Ir₄Lu₅Si₁₀
Bandgap: 0 eV

Sr₂CeIrO₆
Bandgap: 0.3 eV

iridium disulfide (IrS₂)
Bandgap: 0.9 eV

IrMo₃
Bandgap: 0 eV